Band gap
- Sr3GeOS4: 4.1 eV
- GaS: 2.5 eV
- Nd2S3: 2.65 eV
- Mn3As2H26S8N10: 2.46 eV